Table 6. Band gap of some solids
Material	E_g (eV)
Sr₂CaWO₆	3.6
Ca₃SiO	0.87